LaCrSb3
Band gap: 0 eV

LaOCuSe
Band gap: 2.8 eV